CeFe₂Ge₂ has a bandgap of 0 eV. It is a metal. Iron monogermanide (FeGe) is a metallic conductor, and has no bandgap. Sr₂FeGe₂S₆O is a semiconductor. Its bandgap is around 2.24 eV. For Sm(FeGe)₂, the bandgap is zero. The valence and conduction bands of K₂FeGe₃Se₈ are separated by 1.95 eV. What is the bandgap of PrFe₄As₁₂? It has none, as it is a metal. Take the bandgap of Hf₃Fe(CuS₄)₂ to be 0.22 eV. Ca₂FeOsO₆ possesses a bandgap of about 1.2 eV. BaFe₄As₁₂ has no bandgap: it is a metal. Bi₂Fe₄O₉ is a semiconductor. Its bandgap is 2.1 eV.